$E_g$(CoTiO3) = 2.25 eV. BaO3Os is a metallic conductor, and has no band gap. Consider NaAu(IO3)4, which has a band gap of about 2.6 eV. Lu2SO2 is a wide-gap material with a band gap of 4.48 eV. SrIrO3 has a band gap of 0 eV. It is a metal. SrIn2O4 is characterized by a band gap of 3.6 eV. Take the band gap of MgSiO3 to be around 8.8 eV. The accepted value for the band gap of ScVO4 is about 3.49 eV. The valence and conduction bands of BaAl2B2O7 are separated by about 6.19 eV. Pb2BO3Br is a wide-gap material with a band gap of 3.33 eV.